| Material | Band gap (eV) |
|---|---|
| Cs2TeBr4I2 | 1.73 |
| CuIn5Se8 | 1.32 |
| Cu2PHO5 | 3.2 |
| CsCu5S3 | 1.41 |
| CuBi(WO4)2 | 1.8 |
| Cu2HgSnSe4 | 0.17 |